compound	optical gap (measured) [eV]
Cs3Sb2Cl9 (P-3m1, UV-vis absorption, 295 K)	2.86
Sr2YTaO6 (P21/c, at room temperature, from the onset of optical absorption)	4.7
BN (P63/mmc, monolayer, hexagonal monolayer, deep-UV reflectance, 10 K)	6.1
KCdCO3F (P-6m2, powder, diffuse reflectance)	5.11
Sr2MgWO6 (I4/m, at room temperature, from the onset of optical absorption)	3.6
Sr0.388Ca0.582La0.03SnO3 (Pnma, film, Transmission and reflection)	4.66
La3WO6Cl3 (P63/m, powder, diffuse reflectance)	3.84
NbReS4 (P-6m2, 1 layer, FTIR absorption onset)	1.03
SnO2 (P42/mnm, nanostructure, UV-visible absorbance of a dispersion in ethanol)	3.97
Pr2TeO2 (I4/mmm, roughly, at an unstated temperature, from a diffuse-reflectance Tauc plot, on a powder)	2.6
BiTeBr (P3m1, infrared transmission onset, 5 K)	0.62